Consider BaZr0.999Bi0.001O3, which has a band gap of around 4.9 eV. Ga(IO3)3 is known to have a band gap of approximately 3.94 eV. Zn0.76Ga0.24N0.24O0.76 and InGaZn9O12 have band gaps of 2.83 and 3.02 eV, respectively.